What is the band gap of Ga3Zr5? It has none, as it is a metal. The band gap in ZrS3 amounts to approximately 2.1 eV. Consider Ba4Hf1.056Zr2.944S12, which has a band gap of 1.88 eV. The band gap of Ba2Hf0.96Zr1.04S6 is 1.92 eV. What is the band gap of ZrSi? It has none, as it is a metal. The accepted value for the band gap of ZrSe2 is 1.2 eV. ZrV2 has a band gap of 0 eV. It is a metal. For Zr3Au, the band gap is zero. Eg(BaZrN2) = 1.97 eV. Bi2Zr2O7 (Eg = 2.27 eV) is a semiconductor.